Ca2Sb (I4mm) | measured | unit cell a = 4.69 Å, c = 16.39 Å, 30.04 Å³ per atom